The accepted value for the band gap of CuCo2O4 is about 1.38 eV.

Consider CuGa3Se5, which has a band gap of around 1.82 eV.

The conduction band of Sr0.95Ti0.95Cu0.05O3 lies around 3.27 eV above its valence band.

The conduction band of CuAgZnSnS4 lies about 1.4 eV above its valence band.

What is the band gap of CuGe2Hf? It has none, as it is a metal.

Another example is Cu2.10Zn1.02Ge0.77Si0.20Se4, with a band gap of 1.41 eV.

Cu0.8Ni0.2 is a metallic conductor, and has no band gap.

EuCuBi has no band gap: it is a metal.

Cu0.675Ga0.62Ge0.365S2's band gap is 2.24 eV.

KCu3S2 is a semiconductor whose band gap is approximately 1.46 eV.